RhTeCl is characterized by a band gap of 0.7 eV. YbTe is a semiconductor with a band gap of about 1.8 eV.